Reported measurements

| composition | value [In atoms per formula unit], experimental |
|---|---|
| Sb2Pt (Pa-3, polycrystal): Solubility limit of In on the Sb site of PtSb2, as nominal x in PtSb2-xInx (x = 0.05 is 2.5% of the Sb atoms), suggested by powder X-ray diffraction: PtIn2 appears at higher x, and up to this x no shift of the cubic lattice constant was detected | 0.05 |